Experimental results

composition, source, value [at.% Re]
"TaCo2 (Fd-3m, polycrystal, 1473 K): Approximate solubility limit of Re in cubic C15 TaCo2 at 1200 °C, in at.% of all atoms; more Re turns it into the hexagonal C36 Laves phase. The boundary was drawn between single-phase alloys with about 29 at.% Ta (C15 at 2.6 and C36 at 4.8 at.% Re); the site Re takes was not determined", experimental, 3.5